The energy gap of Li2Ti6O13 is 3.52 eV. Eg(BaTiSe3) = 0.2 eV. What is the energy gap of Ti75Ta25? It has none, as it is a metal. What is the energy gap of Bi0.5Na0.5TiO3? It is 3.3 eV. Ca0.98Mg0.02TiO3 is a wide-gap material whose energy gap is around 3.44 eV. Ti0.9532V0.0468O2 has a 3.12 eV energy gap.